Ba(CuSe)2 is known to have a forbidden gap of 1.63 eV. Copper cadmium tin sulfide (Cu2CdSnS4) and Ti0.96Cu0.04O2 have forbidden gaps of 1.38 and 3.06 eV, respectively. Cu3NbS3.4Se0.6 (Eg = 2.44 eV) is a semiconductor. Sr2ScO3CuSe is a semiconductor. Its forbidden gap is around 2.95 eV. Consider NaHfCuS3, which has a forbidden gap of around 1.5 eV. Cu2CeSe3 is a narrow-gap material with a forbidden gap of 0.22 eV. Take the forbidden gap of ZnCu1.6Ag0.4SnSe4 to be about 0.95 eV. CsHfCuS3 has a wider forbidden gap (1.7 eV) than KCu3S2 (1.46 eV).